RhY3 has a gap of 0 eV. It is a metal.

For CeRh3C, the gap is zero.

HfRh is a metal, with no gap.

RhSn2 is a metal, with no gap.